The band gap is 4.27 eV for CsPb₂Cl₅, 2.7 eV for NbCl₅, 1.52 eV for CuHgSCl, 3.74 eV for Cs₅Cu₃Cl₆I₂, 2.6 eV for Hg₃Te₂UCl₆, 2.52 eV for Hg₄BiS₂Cl₅, 3.4 eV for Cs2SnCl2.35Br3.65, 2.0 eV for VOCl, 2.77 eV for Ce₃Cl(SiS₄)₂ and 3.42 eV for Cs₂NaBiCl₆.